UCoGa is a metal, with no band gap.

The conduction band of Ga0.878In0.122As0.113Sb0.887 lies about 0.58 eV above its valence band.